Another example is Tl4CdI6, with an energy gap of about 2.8 eV. CsTl0.9Cl3's energy gap is about 2.5 eV. TlGaSn2Se6 is known to have an energy gap of 1.86 eV. Consider Tl2GeTe5, which has an energy gap of approximately 0.17 eV. Tl3Y is a metallic conductor, and has no energy gap. LaTl3 is a metal ($E_g$ = 0 eV). Cs2AgTlBr6 is a semiconductor. Its energy gap is 0.95 eV. What is the energy gap of Tl2Hg3S4? It is approximately 2.05 eV. Consider barium titanium selenide, which has an energy gap of 0.2 eV. Pb0.67La0.22TiO3 possesses an energy gap of 3.26 eV.